Experimental results

compound & method & value [10^-2 eV/GPa] \\
\hline
ZnTe (F-43m): Linear pressure coefficient of the direct band gap E0 of zinc-blende ZnTe at room temperature. Positive means the gap widens under hydrostatic compression, here by 0.104 eV per GPa at zero pressure, from the fit E0 = 2.27 eV + 0.104 P - 0.0028 P^2 (P in GPa) up to the transition at 9.4 GPa & experiment & 10.4 \\